Laboratory data

As measured, Ca5Al2Sb6 (Pbam, polycrystal, 300 K) is found to have a bulk modulus of 39.4 GPa.